The gap in Cu2CdGeS1.6Se2.4 amounts to around 1.61 eV. The accepted value for the gap of BaCu3InS4 is about 2.02 eV.